The gap of Ga4SnS7 is 3.1 eV. It takes 2.24 eV to lift an electron across the gap of Cu0.675Ga0.62Ge0.365S2.